Bandgap
- Tl4SiSe4: 1.7 eV
- Tl2S: 1.2 eV
- TlPb2Br0.5I4.5: 2.39 eV
- PdTl2: 0 eV